Table 1. Energy gap of some solids
Material	Eg (eV)
La(FeP)2	0
Sr3Fe2Cl2O5	2.2
FeGa2.724Al0.276	0.42
Fe(IO3)3	2.1
SrCsFe4As4	0
FeC2(SN)2	3.2
BaFe4Sb12	0
Ba2FeBiS5	1.28
YbFeO3	2.1
Fe2GeS4	1.36